Cs2NaFeCl6
Band gap: 2.07 eV

Na2W4O13
Band gap: 3.1 eV

NaAl(MoO4)2
Band gap: 4.5 eV

Na3InP2
Band gap: 1.37 eV

NaSbS2
Band gap: 1.73 eV

Na3Sb
Band gap: 1.1 eV